The valence and conduction bands of Zn₃In₂S₆ are separated by 2.81 eV.

The band gap in Sr2Ni0.2Zn0.8TeO6 amounts to approximately 4.05 eV.